Experimental results

| composition | product of resistivity and mean free path [10⁻¹⁶ Ω m²], measured |
|---|---|
| Nb (Im-3m) | 3.7 |
| Ni (Fm-3m, film, Fuchs, 295 K) | 18.3 |